The band gap is 0 eV for Fe3Th7 and 2.02 eV for Cs2FeP2Se6.